Sr2Ni0.4Zn0.6TeO6 is known to have an energy gap of 3.86 eV. Sr(ZnSb)2 has an energy gap of around 0.27 eV. Another example is BaLa2ZnO5, with an energy gap of 4.7 eV. The conduction band of Co0.6Zn0.4Fe2O4 lies around 1.32 eV above its valence band. MgZn5 has an energy gap of 0 eV. It is a metal. Zn0.12Mn0.88Ga2Se4 and Sr2ZnGe2O7 have energy gaps of 2.65 and 4.31 eV, respectively. What is the energy gap of Ba0.75Sr1.25ZnWO6? It is approximately 3.58 eV. Na2ZnGe2S6 has an energy gap of 3.25 eV. Another example is KZn2BO3Br2, with an energy gap of 5.93 eV.